BaGa₂GeSe₆
Band gap: 2.22 eV

Ga1.2In0.8O3
Band gap: 3.82 eV

GaAs0.6P0.4
Band gap: 1.91 eV

Li0.8Zn0.2Ge1.8Ga0.2N3
Band gap: 3.54 eV

TlGaSnSe₄
Band gap: 1.95 eV

GaP
Band gap: 2.26 eV